Ba8Al2IrO14 is a semiconductor whose band gap is 0.7 eV.

Consider Sr2Nb2O7, which has a band gap of approximately 3.9 eV.

BeAl2O4 is characterized by a band gap of about 9.0 eV.

$E_g$(Ti0.995Cu0.005O2) = 3.17 eV.

Take the band gap of NiO to be 3.85 eV.

In2O3(ZnO)3 has a band gap of 2.6 eV.